Ti0.96Cu0.04O2 is a wide-gap material. Its gap is 3.06 eV.

Ti2SC is a metallic conductor, and has no gap.

The gap of GeIrTi is 0 eV, as it is metallic.

PtTi3 is metallic, so its gap is 0 eV.